[measured] C2H6O6 (P21/c, powder): Pressure slope dν/dP of the Raman carboxyl CO2 stretching mode at 1493 cm-1 in α-oxalic acid dihydrate, from ambient pressure to 2 GPa (phase I); positive means stiffening under compression: value = 15.03 cm-1/GPa
[measured] MgCO3 (R-3c, calcite structure, 300 K): lattice mode at 216 cm-1: value = 2.6 cm-1/GPa
[measured] In2Se3 (R3m, powder, 295 K): Linear hydrostatic pressure coefficient dω/dP (positive = stiffens) of the E Raman mode at 179.8 cm-1 in R3m α-In2Se3, up to about 0.9 GPa at room temperature: value = 2.8 cm-1/GPa
[measured] GaAgS2 (I-42d, 50 K): Approximate frequency slope of the highest-frequency zone-centre Raman modes under hydrostatic pressure, not biaxial strain, at 50 K; per GPa of compression, positive means stiffening; linear fit to a run reaching up to 7 GPa, with a structural transition near 4.4 GPa: value = 6 cm-1/GPa
[measured] PbWO4 (I41/a, scheelite, 300 K): nu1(Ag) at 906 cm-1: value = 0.8 cm-1/GPa
[measured] C2H6O6 (P21/c, powder): Pressure slope dν/dP of the Raman mode at 1694 cm-1 (C-O and C=O stretching mixed with O-H bending) in α-oxalic acid dihydrate, from ambient pressure to 2 GPa (phase I); positive means stiffening under compression: value = 3.4 cm-1/GPa
[measured] TiSe2 (P-3m1): Pressure slope of the in-plane Eg Raman mode (139.2 cm-1 at zero pressure) in the low-pressure 1T phase of TiSe2 at room temperature, followed to about 5 GPa; positive means it stiffens under compression: value = 1.86 cm-1/GPa
[measured] Sb2S3 (Pnma, powder, 300 K): Linear coefficient, at zero pressure, of the 127.5 cm-1 Raman mode's frequency under hydrostatic pressure (not uniaxial stress); positive means stiffening on compression: value = 3.5 cm-1/GPa
[measured] C4H10N2O4 (P212121): Initial change in wavenumber per GPa of hydrostatic pressure of the 3385 cm-1 Raman mode (assigned to asymmetric NH2 stretching) of L-asparagine monohydrate (linear term of a quadratic fit with +0.6 cm-1/GPa2, spanning transitions reported at about 0.1, 0.6 and 1.3 GPa; negative = softening): value = -7.9 cm-1/GPa
[measured] TbCrO3 (Pnma, powder, orthorhombic perovskite, 300 K): Ag(7) R-O vibration mode: value = 0.79 cm-1/GPa
[measured] C (Fd-3m, 300 K): Linear pressure coefficient a1 of diamond's zone-centre optical (F2g Raman) phonon in omega = omega0 + a1 P + a2 P^2, fitted under hydrostatic pressure up to 140 GPa with a2 = -0.00365 cm-1/GPa^2 (positive a1: frequency rises on compression): value = 2.83 cm-1/GPa
[measured] CdAl2S4 (I-4): Linear pressure coefficient dω/dP at zero pressure (quadratic fit) of the E Raman mode at 184 cm-1; positive means it stiffens under hydrostatic compression: value = 1.72 cm-1/GPa
[measured] CaZnF4 (I41/a, scheelite): Bg 318 cm-1, slope over 0-1.5 GPa: value = 2.99 cm-1/GPa
[measured] ZrSiO4 (I41/a, polycrystal): Hydrostatic pressure slope of the reidite Eg Raman mode at 297.0 cm-1 (ambient), linear fit above 10 GPa at room temperature; positive means stiffening under compression: value = 1.52 cm-1/GPa
[measured] Sb2S3 (Pnma, powder, 295 K): Linear coefficient, at zero pressure, of the 51.9 cm-1 Ag Raman mode's frequency under hydrostatic pressure (not uniaxial stress); positive means stiffening on compression: value = 1.42 cm-1/GPa
[measured] Al2O3 (R-3c, powder, corundum): Eg at 378.4 cm-1: value = 1.335 cm-1/GPa